Measured properties

Researchers measured C5H5BrClN (Pca21, 297 K) and found that its unit cell is a = 14.27 Å, b = 4.44 Å, c = 10.58 Å. Researchers measured BiH16C4Br5N2 (Aea2, 90 K) and found that its unit cell is a = 18.25 Å, b = 22.43 Å, c = 7.89 Å, 14.4 Å³ per atom. Researchers measured Cs2GaSb2 (Pnma) and found that its unit cell is a = 18.06 Å, b = 11.17 Å, c = 8.36 Å, 42.1 Å³ per atom. Researchers measured CeB2ClO4 (P-1) and found that its unit cell is 13.3 Å³ per atom. When LaPtGe (I41md, powder, tetragonal, non-centrosymmetric ordered alpha-ThSi2 type, 300 K) is measured, the unit cell is a = 4.26 Å. When BaLa2In2O7 (P42/mnm, powder, two-layer Ruddlesden-Popper, tetragonal) is measured, the unit cell is a = 5.91 Å, c = 20.85 Å. When Ti4.952Si2.8Al0.248 (P63/mcm) is measured, the unit cell is a = 7.47 Å, c = 5.16 Å. Researchers measured La2Zn5Sn (Cmcm, 200 K) and found that its unit cell is a = 4.55 Å, b = 16.75 Å, c = 9.13 Å, 21.8 Å³ per atom. When C30H12O4 (P-1, 100 K) is measured, the unit cell is a = 8.91 Å, b = 9.4 Å, c = 11.97 Å. Researchers measured C4H16B4N4 (P-1, 100 K) and found that its unit cell is a = 6.56 Å, b = 11.54 Å, c = 12.79 Å. When RbCdGeAs2 (P-1, 173 K) is measured, the unit cell is 27.3 Å³ per atom. Researchers measured TiAs2O7 (C2/c, 298 K) and found that its unit cell is 12.5 Å³ per atom. Researchers measured Li2Mn3ZnO8 (P213) and found that its unit cell is a = 8.19 Å, 9.8 Å³ per atom. Researchers measured Na2MoO4 (Fd-3m, powder, 298 K) and found that its unit cell is a = 9.11 Å. When C7H7BO3 (Cc, 120 K) is measured, the unit cell is 9.6 Å³ per atom. When Cs3BiCl6 (C2/c) is measured, the unit cell is 36.0 Å³ per atom.